Cs4GeP4Se12
Bandgap: 2.0 eV

Ag0.5Ga0.5Ge0.5Se2
Bandgap: 1.86 eV